Values from experiment

compound, source, Sommerfeld coefficient [mJ/(mol K²)]
"Nb3Ge (Pm-3n, by heat capacity)", experimental, 30.3
LaRu4Sb12 (Im-3), experimental, 37
"Re3B (Cmcm, from the heat capacity, on a polycrystal)", experimental, 9.6
"SrVO3 (Pm-3m, from about 0.5 to 20 K, by heat-pulse calorimetry, on a polycrystal)", experimental, 8.18
"CoSi (P213, at a low temperature, from the heat capacity, on a single crystal)", experimental, 1
"CeB6 (Pm-3m, roughly, in the magnetically ordered state, at temperatures down to 0.3 K, by heat-pulse calorimetry, on a single crystal)", experimental, 250
UPd2Al3 (P6/mmm), experimental, 150
"Cd (P63/mmc, from the heat capacity)", experimental, 0.688
"Ir (Fm-3m, from 1.2 to 20 K, from the heat capacity)", experimental, 3.14
"CrAs (Pnma, on a single crystal)", experimental, 9.1
"CaGe3 (I4/mmm, from the heat capacity)", experimental, 6.31
"RuO2 (P42/mnm, from 1.1 to 10 K, from the heat capacity, on a single crystal)", experimental, 5.12
"UCoGe (Pnma, from the heat capacity, on a polycrystal)", experimental, 57
"LaIrSi3 (I4mm, from 0.35 to 3.8 K, by relaxation calorimetry, on a polycrystal)", experimental, 4.6
"LaRh3Si2 (Imma, below about 7 K, from the heat capacity, on a polycrystal)", experimental, 3
"Mo3Sb7 (Im-3m, in the slightly tetragonal phase below 53 K, from 2.8 to 7.7 K, by heat capacity, on a single crystal)", experimental, 31.8
"EuCo2Si2 (I4/mmm, on a single crystal)", experimental, 9.6
"PdPb2 (I4/mcm, by heat capacity, on a single crystal)", experimental, 6.32
"YPtIn (P-62m, roughly, on a single crystal)", experimental, 6.7
"YCr6Ge6 (P6/mmm, at low temperatures, by heat-relaxation calorimetry, on a single crystal)", experimental, 66
"YbAs (Fm-3m, from the specific heat)", experimental, 270
UAl3 (Pm-3m), experimental, 43
"BaNiS2 (P4/nmm, below 8 K, by relaxation calorimetry, on single crystals)", experimental, 2.15
"LaRu2P2 (I4/mmm, by heat capacity, on single crystals)", experimental, 11.5
La (P63/mmc), experimental, 9.45
"PuRh2 (Fd-3m, at low temperatures, from the specific heat)", experimental, 145
"PdTe (P63/mmc, below 10 K, from the heat capacity, on a polycrystal)", experimental, 6.3
"GePdYb (Imm2, in the ferromagnetic state)", experimental, 150
"YOs2 (P63/mmc, from the heat capacity, on a polycrystal)", experimental, 11.1
"SnAs (Fm-3m, from 0.4 to 6 K, by thermal relaxation calorimetry, on a crystal)", experimental, 2.67
"Na(FeSb3)4 (Im-3, below 14 K, from the heat capacity, on a polycrystal)", experimental, 145
C2PtU2 (I4/mmm), experimental, 150